Sn3PO4F3 (E_g = 4.31 eV) is a wide-gap material. SnS (E_g = 1.08 eV) is a semiconductor. The gap in Rb2SnBr5.5I0.5 amounts to around 2.29 eV. For Ce3Sn7, the gap is zero.